Measured properties

compound & method & melting point [K] \\
\hline
MnSbPt (F-43m, polycrystal) & experiment & 1373 \\
In2FeS4 (Fd-3m, polycrystal) & experiment & 1415 \\